Measured properties

formula, source, unit cell
"KMnP (P4/nmm, powder, 12 K)", measured, c = 7.617 Å